Ti0.9532V0.0468O2 is a wide-gap material. Its forbidden gap is 3.12 eV.

V₃Pd is a metal, with no forbidden gap.

For V₄O₇, the forbidden gap is around 0.15 eV.

V₃Re has no forbidden gap: it is a metal.

With a forbidden gap of 3.87 eV, Li₃VO₄ is a wide-gap material.

Mg₃(VO₄)₂ is a wide-gap material with a forbidden gap of about 3.85 eV.